The band gap is 5.8 eV for BaAl2O4, 2.46 eV for Fe1.4Ga0.6O3, 5.15 eV for In(OH)3, 2.23 eV for CuTaO3, 2.08 eV for FeNb2O6, 3.12 eV for Ba2SrSc2Cu2S2O5, 1.3 eV for BaCoSO, 4.7 eV for Ca2GdSbO6, 2.0 eV for Te2V2O9 and 1.4 eV for Rh2O3 (I).